Researchers measured La2GaNiO6 (R-3c) and found that its unit cell is a = 5.492 Å, c = 13.224 Å.